formula	smallest direct gap (experimental) [eV]
Se (P3221, at an unstated temperature)	1.95
Sb2Se3 (Pnma, nanostructure, orthorhombic, UV-vis-NIR absorption)	1.06
CrCuS2 (R3m, nanostructure, UV-vis-NIR absorption)	1.21
Ge0.25Sn0.75S (Pnma, nanostructure, diffuse reflectance)	1.31
Hg3Te2Cl2 (I213, absorption edge, 295 K)	2.82
WSe2 (P63/mmc, as the energy of the A exciton, extrapolated to 0 K, by reflectance contrast spectroscopy, on a flake 20 nm thick)	1.69
SrP2 (P21/c, UV-vis spectroscopy)	1.5
Ge0.97Sn0.03 (Fd-3m, 128 nm, spectroscopic ellipsometry)	0.74
YbB12 (Fm-3m, face-centered cubic, optical conductivity)	0.18
YBiO3 (Fm-3m, film, defective fluorite-type cubic, spectroscopic ellipsometry and optical transmission)	3.6
FeSi (P213, cubic FeSi (B20), spectroscopic ellipsometry, 7 K)	0.07
ZnCu2SiSe4 (Pmn21, electrolyte electroreflectance, along c)	2.41
CuGa0.75Cr0.25O2 (R-3m, 3-layer polytype, transmittance, 300 K)	3.31
Si (Fd-3m, at 300 K, by electroreflectance, on a single crystal)	3.29
Ba0.7Sr0.3TiO3 (P4mm, film, tetragonal perovskite, UV-Vis transmittance)	3.58
LiNbRu0.00022O3 (R3c, optical absorption, 295 K)	3.82
SrZn2P2 (P-3m1, film, photoluminescence)	1.81
B6As (R-3m, film, room-temperature spectroscopic ellipsometry)	3.46
FeCuS2 (I-42d, film, spectroscopic ellipsometry)	0.76
SmS (Fm-3m, black (divalent) phase, reflectivity with Kramers-Kronig transformation, 295 K)	0.4
Tl2In2S3Se (C2/c, layered, TlInS2 structural analog, optical transmission and reflection, 300 K)	2.42
Fe2O3 (R-3c, film, optical absorption)	2.1
MoWS4 (P63/mmc, photoluminescence)	1.85
ScN (Fm-3m, film, rocksalt, cathodoluminescence)	1.98
Ga1.7Fe0.3O3 (C2/m, film, optical transmission)	4.56
YbFe2O4 (R-3m, film, rhombohedral layered RFe2O4, optical absorption, 300 K)	1.4
Cs2O (R-3m, powder, optical absorption, 4.2 K)	2.2
CdO (Fm-3m, film, optical absorption edge against carrier density, 295 K)	2.2
ZnCu2GeS4 (Pmn21, electrolyte electroreflectance, 300 K)	2.38
AgBi2I7 (Fd-3m, UV-vis absorption)	1.83
MgSiN2 (Pna21, film, optical transmittance)	6.35
Si (Cmcm, powder, optical absorption edge)	1.39